Take the band gap of CdDy₂S₄ to be 2.5 eV. HgBi₂S₄ ($E_g$ = 1.41 eV) is a semiconductor.